Measured properties

Measurements on Li2PtO3 (C2/m) yield a unit cell of a = 5.184 Å. By experiment, one obtains for C12H12Br2CdN2O2 (P-1, 296 K) a unit cell of 10.56 Å³ per atom. By experiment, one obtains for Sr2CuTe0.8W0.2O6 (I4/m) a unit cell of a = 5.432 Å, c = 8.452 Å. Measurements on Nd2Tl (P63/mmc) yield a unit cell of a = 5.498 Å, c = 6.839 Å, 29.84 Å³ per atom. Measurements on CuH12C6S2N4O (Cc, 293 K) yield a unit cell of 11.28 Å³ per atom. Measurements on La11Ni4In9 (Cmmm, polycrystal) yield a unit cell of b = 22.515 Å. Measurements on K3InI6O18 (P-1, 293 K) yield a unit cell of 16.76 Å³ per atom. Measurements on Ho5(GeSb)2 (Cmce) yield a unit cell of a = 14.884 Å, b = 7.857 Å, c = 7.887 Å. By experiment, one obtains for RbOs2O6 (Fd-3m, 2 K) a unit cell of a = 10.108 Å, 14.34 Å³ per atom. By experiment, one obtains for H5C4N3O2 (P21, 296 K) a unit cell of 9.19 Å³ per atom. Measurements on NiSO4(H2O) (C2/c, monoclinic kieserite type (alpha), C2/c setting, 293 K) yield a unit cell of a = 6.829 Å, b = 7.605 Å, c = 7.463 Å. By experiment, one obtains for Sc0.5Fe1.5TiO5 (Cmcm) a unit cell of a = 3.757 Å, c = 10.06 Å. Measurements on PuS (Fm-3m) yield a unit cell of a = 5.541 Å, 21.27 Å³ per atom. Measurements on C12H8FeN10 (C2/m, 293 K) yield a unit cell of 12.51 Å³ per atom. By experiment, one obtains for Mn2SiO4 (Pnma, powder) a unit cell of a = 10.599 Å, b = 6.253 Å, c = 4.901 Å. Measurements on SrPtAs (P63/mmc, 298 K) yield a unit cell of a = 4.245 Å, c = 8.951 Å.